CrFeO3 exhibits a band gap of around 1.67 eV. For Ca4Bi6O13, E_g = 2.82 eV. The conduction band of RbCdCO3F lies around 5.35 eV above its valence band. Dodecacalcium hepta-aluminate (Ca12Al14O33) possesses a band gap of approximately 7.0 eV.